Laboratory data

Measurements on WSi2 (I4/mmm, powder, tetragonal MoSi2-type) yield a unit cell of a = 3.21 Å, c = 7.83 Å.